Some typical values of the band-gap energy are 0 eV for LuSi, 0 eV for CeIrSi3, 0.84 eV for Sr3SiO, 1.4 eV for Cu2Sn0.5Si0.5S3, 0.74 eV for Si0.096Ge0.882Sn0.022, 0.6 eV for Mn4Si7, 0 eV for Ce2Re3Si5, 0.75 eV for Mg2Ge0.4Si0.6, 0.24 eV for TiSiRu2 and 0.7 eV for Mn15Si26.